Eg(In3GaAs4) = 0.57 eV.

GaAs0.25Sb0.75 exhibits a band gap of 0.68 eV.

CuGaS0.5Se1.5 is a semiconductor whose band gap is approximately 1.87 eV.

LaMg6Ga6S16 is a semiconductor with a band gap of 3.0 eV.

AgGaSnSe4 is a semiconductor whose band gap is 1.7 eV.

The band gap of GaN is around 3.4 eV.